What is the band gap of Zn0.24Ga0.76N0.76O0.24? It is 2.78 eV.

Consider BaSrInO₃F, which has a band gap of approximately 4.08 eV.

KTaO₃ (perovskite) is a wide-gap material whose band gap is approximately 3.57 eV.

Cd₃Se₃O₁₀ is a wide-gap material with a band gap of 4.39 eV.

Another example is Pb₂VO₂(SeO₃)₂Cl, with a band gap of around 2.41 eV.

With a band gap of 2.7 eV, Sr₂ZnMoO₆ is a semiconductor.